VS4 is characterized by a gap of approximately 1.0 eV. For Ni3V2O8, the gap is around 2.29 eV. The gap of UIr2 is 0 eV, as it is metallic. The gap of UN is 0 eV, as it is metallic. Pt2SnU2 is a metal, with no gap. What is the gap of UAl2Si2? It has none, as it is a metal.